Table 4. Band gap of some solids
Material	E_g (eV)
Hf2Ge	0
Hf0.3Ti0.7Se2	0.1